composition	value (lab-measured) [GPa]
InP (F-43m, 295 K): Pressure at which zinc-blende InP transforms to the rocksalt structure on compression at room temperature	10.8
Ca3Mn2O7 (Cmc21, powder, n=2 Ruddlesden-Popper, polar A2_1am, 300 K): A2_1am to Acaa, first order, approximate; phases coexist at low pressure	1
PbSe (Fm-3m, powder, rock salt, 150 K): PbSe-I to PbSe-II, first appearance on compression	4.18
Bi (R-3m): Pressure at which Bi turns bcc (Bi-V) on static compression of a foil in helium; the transition is from the intermediate host-guest phase Bi-III, not directly from R-3m	8.42